For Ga4SnS7, the band gap is about 3.1 eV. Eg(EuGa2Te4) = 1.1 eV. The band gap of silver gallium ditelluride (AgGaTe2) (1.32 eV) is narrower than that of CuGa3S5 (2.4 eV). How wide is the band gap in In3GaAs4? It's 0.57 eV. Gallium tantalate exhibits a band gap of 4.61 eV. Ga2Sn2S5's band gap is 2.14 eV. HgGaInS4 is characterized by a band gap of around 2.41 eV. Cd2GaAgS4 (Eg = 2.28 eV) is a semiconductor. How wide is the band gap in gallium monotelluride? It's about 1.66 eV.